Cs4MnSb2Cl12 has a band gap of 2.98 eV.

The band gap in Cs2SnCl2.35Br3.65 amounts to 3.4 eV.

Consider Cs2SnCl5.6Br0.4, which has a band gap of 3.87 eV.

NbS2Cl2 has a wider band gap (1.89 eV) than yttrium sesquichloride (1.14 eV).

The accepted value for the band gap of Cs3Sb1.7Bi0.3Cl9 is 2.85 eV.

The band gap in tritellurium dichloride amounts to 1.52 eV.

What is the band gap of Cs3Sb0.48Bi1.52Cl9? It is around 2.88 eV.

Take the band gap of rubidium germanium trichloride to be about 3.9 eV.

Bi3O4Cl is a semiconductor with a band gap of 2.8 eV.